The bandgap is 3.8 eV for CsYSiS4, 0 eV for Y5Si3, 1.15 eV for Ba0.35Sr0.65Si2, 4.5 eV for LaN5Si3, 5.88 eV for SrSi2O2N2, 2.5 eV for Al4SiC4, 0 eV for yttrium monosilicide, 2.77 eV for Ce3Cl(SiS4)2, 0 eV for CeRuSi and 0 eV for Ce2Rh3Si5.